The band-gap energy is 2.14 eV for NbCu3Se4 and 0.2 eV for Nb3Se12I.